| Crystal | $E_g$ (eV) |
|---|---|
| Ir2Lu | 0 |
| Ba3Lu4O9 | 5.64 |
| Cs2NaLu0.995Ce0.005Br6 | 6.46 |
| lutetium dihydride | 0 |
| lutetium aluminum garnet (Lu3Al5O12) | 7.0 |
| copper magnesium tin sulfide (Cu2MgSnS4) | 1.6 |
| Mg0.457Mn0.543SiN2 | 3.6 |
| Ca0.999Eu0.001MgSi2O6 | 7.9 |
| magnesium silicon arsenide | 1.83 |
| CaMg2AlN3 | 3.54 |